formula, source, unit cell
"Rb2TaCl6 (Fm-3m, powder, cubic K2PtCl6-type, 300 K)", experimental, a = 10.069 Å
"C10H8Cl2N2OPb (C2, 293 K)", experimental, 12.71 Å³ per atom
Rb3GaP2 (Pbca), experimental, "a = 9.163 Å, b = 14.634 Å, c = 24.893 Å, 34.77 Å³ per atom"
CsN3 (I4/mcm), experimental, "a = 6.541 Å, c = 8.091 Å"